Experimental results

compound, source, unit cell
"C5H4N2O3S2 (P-1, 293 K)", measured, "a = 5.833 Å, b = 7.459 Å, c = 9.197 Å"
Li1.93Zn1.07Sn (F-43m), measured, a = 6.448 Å
YbAgS2 (I41/amd), measured, "a = 5.356 Å, c = 11.803 Å, 21.16 Å³ per atom"
"Ba3YRu2O9 (P63/mmc, 6-layer polytype, powder, 3.5 K)", measured, "a = 5.856 Å, c = 14.459 Å"
"MnSnPd2 (Fm-3m, polycrystal)", measured, a = 6.383 Å
EuZn2Si2 (I4/mmm), measured, "a = 4.261 Å, c = 10.396 Å"
Ta3S2 (Aem2), measured, "a = 7.478 Å, b = 17.222 Å, c = 5.605 Å, 18.05 Å³ per atom"
ZrH6NOF5 (P21/c), measured, 9.54 Å³ per atom